Measured properties

composition, source, unit cell
"C6H10O5 (C2, 120 K)", measured, 8.28 Å³ per atom
"CsPbCl3 (Pm-3m, film)", measured, a = 5.6 Å
"C2H9O8N11 (C2/c, 85 K)", measured, 9.15 Å³ per atom
B13C2 (R-3m), measured, c = 12.066 Å
"GaTe (P63/mmc, film)", measured, a = 4.06 Å
"C9H8O2S (P21, 293 K)", measured, 10.95 Å³ per atom
"CuH6BrN2 (C2/c, 100 K)", measured, "a = 6.602 Å, b = 12.879 Å, c = 5.861 Å"
"C18H10S2 (P21/c, 120 K)", measured, b = 5.904 Å